Gap
- Sr₄Ta₂O₉: 4.81 eV
- ThSO: 2.22 eV
- C₈H₂₂N₂O₂₀: 4.01 eV
- GaPO₄: 7.1 eV